CsCu5S3 (Pmma, UV-vis diffuse reflectance) | measured | band gap 1.41 eV
Na2In2GeSe6 (Cc, powder, UV-vis-NIR diffuse reflectance) | measured | band gap 2.47 eV
SnTe (Fm-3m, few layer, 0.63 nm, (001) face, ferroelectric distorted rock salt, 1 unit cell thick, scanning tunneling spectroscopy, 4.7 K) | measured | band gap 1.5 eV
HgIBr (Cmc21, approximate absorption edge from UV-vis diffuse reflectance) | measured | band gap 2.7 eV
BaLa4Ti4O15 (P-3c1, powder, diffuse reflectance onset) | measured | band gap 3.85 eV
TiO2 (I41/amd, film, anatase, UV-visible absorption) | measured | band gap 3.29 eV
Se (P3121, film, UV-Vis absorption edge) | measured | band gap 1.83 eV
GdPdBi (F-43m, polycrystal, thermal activation of resistivity above room temperature) | measured | band gap 0.07 eV
InAs0.65P0.35 (F-43m, optical absorption edge from transmission) | measured | band gap 0.64 eV
Sr18Ge9O5S31 (R3, powder, rhombohedral polar chiral oxysulfide, UV-vis-NIR diffuse reflectance) | measured | band gap 3.61 eV
Sb2Se2S (Pnma, optical absorption) | measured | band gap 1.25 eV
ZnOP0.01 (P63mc, nanostructure, diffuse reflectance) | measured | band gap 3.26 eV